RuTe₂ is known to have a band gap of about 0.25 eV. MnCd₄Te₅'s band gap is approximately 1.72 eV. AgTe is known to have a band gap of 0.73 eV. CoTe₂ is metallic, so its band gap is 0 eV. Cd0.9Be0.1Te is characterized by a band gap of about 1.72 eV. Take the band gap of AgBiTe₂ to be about 0.3 eV.